The band gap is 0 eV for Yb2Ni12As7, 4.5 eV for NaYbO2, 0 eV for GePtYb, 1.35 eV for ytterbium monoselenide (YbSe), 0.4 eV for Yb(MnSb)2, 3.79 eV for ytterbium orthovanadate, 1.0 eV for ytterbium monosulfide, 1.6 eV for LaYbS3, 0 eV for YbNi2Ge2 and 4.9 eV for ytterbium oxide.